KCeSiS4's band gap is 2.68 eV.

K2CsSb is a semiconductor whose band gap is 1.0 eV.

The accepted value for the band gap of KSmGeSe4 is 2.2 eV.

The band gap of Na2KSb (1.0 eV) is narrower than that of K2ZnTe2 (3.0 eV).

For KI, the band gap is 6.2 eV.

The band gap of KTiNbO5 is 3.6 eV.

The band gap in KBr amounts to approximately 7.4 eV.

It takes about 6.0 eV to lift an electron across the band gap of KClO4.

K6CdTe4 exhibits a band gap of 2.51 eV.